SrSi2O2N2 is an insulator with a bandgap of 5.88 eV.

Going from Sr2CeIrO6 to Sr(ZnN)2, the bandgap rises from 0.3 eV to 1.6 eV.

Take the bandgap of Pb0.4Ca0.3Sr0.3MoO4 to be 3.4 eV.